Band gap
- CaTe: 4.1 eV
- Sm2Te3: 0.7 eV
- ThB: 0 eV
- Sn3Th: 0 eV
- AlTh2: 0 eV
- Ir2Th: 0 eV
- Ba2ThCu2S5: 1.86 eV
- KThCuS3: 2.95 eV
- ThPt2: 0 eV
- Ba2ThS6: 2.46 eV